Reported measurements

- Cs2TiI6 (Fm-3m, nanostructure): unit cell (experimental) a = 11.468 Å
- AgTe4Au (P2/c): unit cell (experimental) 27.63 Å³ per atom